ZnFe4CoO8 ($E_g$ = 1.31 eV) is a semiconductor. FeVO4 is a semiconductor with a band gap of 2.1 eV.